The accepted value for the forbidden gap of CsMgCl₃ is about 8.5 eV. With a forbidden gap of 1.6 eV, Mg₃P₂ is a semiconductor. $E_g$(Ca₂MgSi₂O₇) = 7.0 eV. LiMgP0.83V0.17O4 has a forbidden gap of 3.9 eV. Li₂MgSnSe₄ is a semiconductor with a forbidden gap of around 2.62 eV. What is the forbidden gap of LaMg₃? It has none, as it is a metal.